Table 3. Band gap of some solids
Material	E_g (eV)
IrP₂	1.1
Ir₄Si₁₀Y₅	0
Ir₃Th	0
GeHfIr	0
U₃Ir	0
Ir₃Si₅Y₂	0